Measured properties

- TmFeO3 (Pnma, roughly, at 7 K, by inelastic neutron scattering, on a single crystal): highest magnon energy (experimental) 60 meV